The band gap is 2.39 eV for La2CrO6 and 0.9 eV for dichromium trisulfide.